For Ba₂AlSbS₅, $E_g$ = 2.57 eV.

Ba₂N is a metallic conductor, and has no bandgap.

The accepted value for the bandgap of Cu₂BaGeSe₄ is 1.88 eV.

Ba(CuSe)₂ ($E_g$ = 1.63 eV) is a semiconductor.